Measured properties

Th (Fm-3m, 1023 K): Solubility limit of Y in fcc Th at 750 degC: the Y content above which the fcc solid solution coexists with the hexagonal Y-rich one (whose boundary is at 69 at.% Y) | measured | value 49 at.% Y